Take the gap of BaSn(PO₄)₂ to be approximately 3.65 eV. The conduction band of Nb₂SnO₆ lies 2.3 eV above its valence band.